| Crystal | Eg (eV) |
|---|---|
| Sr(ZnSb)2 | 0.27 |
| strontium boride (SrB6) | 1.0 |
| Sr4Ta2O9 | 4.81 |
| SrC6 | 0 |